Table 2. Bandgap of some solids
Material	Eg (eV)
CsSnI2Br	1.4
CuAlBr4	4.39